The band gap is 1.4 eV for MoWS4 and 2.4 eV for CsAgTeS3.